- C14H5F5 (P-1, 160 K): unit cell (experimental) 11.8 Å³ per atom
- CePtIn (P-62m): unit cell (experimental) a = 7.65 Å, c = 4.07 Å
- Mn4Si4SnB2H2O18 (P-1): unit cell (experimental) 10.9 Å³ per atom
- BaCu4S3 (Cmcm, film): unit cell (experimental) a = 4.05 Å, b = 13.85 Å, c = 10.38 Å
- Li0.75CoO2 (R-3m): unit cell (experimental) a = 2.81 Å, c = 14.23 Å
- CuH5C2O4Cl (P21/c, 100 K): unit cell (experimental) 10.4 Å³ per atom
- Li7Ge2 (Cmmm): unit cell (experimental) a = 9.24 Å, b = 13.21 Å, c = 4.63 Å
- URhAl (P-62m): unit cell (experimental) a = 6.96 Å
- YIrGe (Pnma, powder): unit cell (experimental) a = 6.83 Å, b = 4.26 Å, c = 7.62 Å
- K0.4Na0.6Cl (Fm-3m, 298.15 K): unit cell (experimental) a = 5.92 Å
- Mg3ZnO4 (Fm-3m): unit cell (experimental) a = 4.23 Å
- Zn0.887Fe0.113S (P63mc): unit cell (experimental) a = 3.83 Å
- Cu2ZrS3 (P31c, 4-layer polytype): unit cell (experimental) a = 6.48 Å, c = 24.33 Å
- Er2Be2SiO7 (P-421m, powder, 295 K): unit cell (experimental) a = 7.26 Å
- BaCoO3 (P-6m2): unit cell (experimental) a = 5.64 Å, c = 4.75 Å, 13.1 Å³ per atom
- Tm2Fe3Si5 (P4/mnc, powder, tetragonal Sc2Fe3Si5-type): unit cell (experimental) a = 10.37 Å, c = 5.4 Å
- La3F2Se2TaO4 (Pnma, orthorhombic La3F2Se2NbO4 type, Pnma setting, 293 K): unit cell (experimental) a = 11.33 Å, b = 4 Å, c = 18.12 Å
- Tb5Ni2In4 (Pbam, powder, 130 K): unit cell (experimental) c = 3.59 Å
- Zn0.6655Cd0.3345S (P63mc): unit cell (experimental) c = 6.41 Å
- Ba3VO4.8 (I4/mcm): unit cell (experimental) a = 7.29 Å, c = 11.78 Å
- RbV3O8 (P21/m): unit cell (experimental) a = 4.99 Å
- LiAg3Ru2O6 (C2/m, 298 K): unit cell (experimental) 12.4 Å³ per atom
- Y(Fe2Ge)2 (P42/mnm, polycrystal, 293 K): unit cell (experimental) a = 7.31 Å, c = 3.87 Å
- Yb4Al23Ni6 (C2/m): unit cell (experimental) 16.4 Å³ per atom